Experiment gives SbPO4 (P21/m, give or take 0.1, against InSb at liquid-nitrogen temperature, by Mössbauer spectroscopy, on a powder, for Sb) an isomer shift of -6 mm/s.
Experiment gives EuIrSi3 (I4mm, give or take 0.05, against EuF₃, at 4.2 K, by Mössbauer spectroscopy, on a polycrystal, for Eu) an isomer shift of -7.9 mm/s.
Experiments find that Eu (Im-3m, against EuF₃, by Mössbauer spectroscopy, for Eu) has an isomer shift of -7.3 mm/s.